The bandgap in ferrous niobate (FeNb2O6) amounts to 2.08 eV. Triniobium tin is a metal (E_g = 0 eV). Barium yttrium niobate is a wide-gap material whose bandgap is approximately 3.8 eV. The bandgap of niobium diarsenide is 0 eV, as it is metallic.